Table 5. Bandgap of some solids
Material	E_g (eV)
VB	0
V	0
V₃O₅	0.62
Bi0.6Dy0.4VO4	2.62
HfV₂Ga₄	0
Mg₂YVO₆	2.9